TaIrGe
Bandgap: 1.64 eV

GeFe2O4
Bandgap: 2.3 eV

RbSmGeSe4
Bandgap: 2.2 eV

CeCoGe3
Bandgap: 0 eV